La3AsS5Br2
Band-gap energy: 2.83 eV

La3Rh4Sn13
Band-gap energy: 0 eV

lanthanum trichloride
Band-gap energy: 7.0 eV

LaRh3Si2
Band-gap energy: 0 eV

La2MnNiO6
Band-gap energy: 1.4 eV

La4Se3O4
Band-gap energy: 1.89 eV